| Material | Energy gap (eV) |
|---|---|
| Cd0.2595Hg0.7405Te | 0.16 |
| lithium gallium ditelluride (LiGaTe2) | 2.31 |
| CuTeI | 1.4 |
| PbTe0.45Se0.35S0.2 | 0.34 |